Experimental results

## KI (Fm-3m): Shift of the lowest (1s) exciton energy, the optical gap of rock-salt KI, per unit hydrostatic pressure (not biaxial strain); positive means the energy rises on compression
Measured results
value: 0.16 eV/GPa

## GaAs (P63mc, nanostructure): Linear hydrostatic pressure slope of the E0 + Δ transition (crystal-field split-off valence band to conduction band, not the fundamental gap) of wurtzite GaAs at room temperature, over 0 to 7 GPa (positive means it rises under compression), fitted to two Raman resonances and a literature zero-pressure value of 1.86 eV; +/-0.011
Measured results
value: 0.084 eV/GPa